formula, source, value [A]
"In3S4 (Fd-3m, film): Mean V-S bond length around V substituting for In (assigned to the 6-fold site) in cubic spinel α-In2S3 (In-deficient In3S4) with 3.3 at.% V of all atoms; the host's 6-fold In-S bond is about 2.64 Å", lab-measured, 2.491